- SrTiO3 (Pm-3m, powder): Approximate polar ordering temperature (tetragonal to orthorhombic, order assigned as ferrielectric) with 4% of the Sr replaced by Ca; undoped SrTiO3 stays paraelectric: value (experimental) 34 K
- MnNi2Sn (Fm-3m, polycrystal): Ferromagnetic Curie temperature with all the Sn of Ni2MnSn replaced by In (the L21 end member Ni2MnIn), lower than the 337 K of Ni2MnSn in the same study: value (experimental) 314 K
- K2SnCl6 (P4/mnc): Measured temperature of the transition from tetragonal P4/mnc (stable above) to monoclinic P21/n (P21/c, No. 14; stable below): value (experimental) 255 K
- NbRu (Pm-3m, polycrystal): Peak temperature of the reverse martensitic transformation of NbRu from tetragonal P4/mmm back to cubic CsCl type, on heating at 1 K/min; a transition temperature, not an enthalpy: value (experimental) 1171 K
- Mn2In2O7 (Fd-3m, powder): Ferromagnetic Curie temperature of pyrochlore In2Mn2O7: spontaneous magnetization (parallel Mn spins) appears on cooling below about this temperature: value (experimental) 121 K
- TaSe2 (P-3m1): Ordering temperature of the commensurate (√13×√13) charge-density wave in bulk 1T-TaSe2, a first-order transition from the incommensurate CDW on cooling; the bulk reference for thinned flakes: value (experimental) 473 K
- MgB2 (P6/mmm, polycrystal): Superconducting transition temperature (resistive onset) of MgB2 made with a nominal 1 at.% Hf, 0.2 K below the 38.5 K of the undoped sample. Only about a quarter of the Hf was assigned to Mg sites; most of it formed HfB and HfB2 precipitates: value (experimental) 38.3 K
- Cu2Sb (P4/nmm, polycrystal): Ferromagnetic Curie temperature of CuFeSb, the Cu2Sb structure with half of the Cu (the whole tetrahedral, 12-fold site) replaced by Fe: value (experimental) 375 K
- NaCN (Pmmn, powder): Antiferroelectric ordering temperature of the CN dipoles, Immm to Pmmn, with 8% of the Na in NaCN replaced by K (172 K in pure NaCN): value (experimental) 148 K
- EuGa4 (I4/mmm): Néel temperature (antiferromagnetic order of Eu) with 68% of the Ga in EuGa4 replaced by Al: value (experimental) 19.1 K
- CrSiTe3 (R-3): Ferromagnetic Curie temperature of CrSiTe3 with 76% of the Si replaced by Ge, from magnetisation in 0.1 T along c; up from 33 K undoped: value (experimental) 51 K
- VTe2 (P-3m1): Charge-density-wave ordering temperature (trigonal 1T to monoclinic 1T'' with 3x1x3 double zigzag V chains, on cooling) with 10% of V replaced by Ti; about 280 K, lowered from about 475 K in undoped VTe2: value (experimental) 280 K